Some typical values of the bandgap are 1.64 eV for Cd0.95Be0.05Te and 8.9 eV for beryllium aluminium silicate.